tin monosulfide (SnS)
Band gap: 1.08 eV

Ge0.825Sn0.175
Band gap: 0.38 eV

TiSnO3
Band gap: 1.82 eV

SnB2O3F2
Band gap: 5.1 eV

K2CdSnS4
Band gap: 2.2 eV

Ga4SnS7
Band gap: 3.1 eV

cadmium tin diarsenide (CdSnAs2)
Band gap: 0.26 eV

ditin trisulfide
Band gap: 1.1 eV

Cu2ZnSn0.5Ge0.5S4
Band gap: 1.94 eV

Sn2SbS2I3
Band gap: 1.5 eV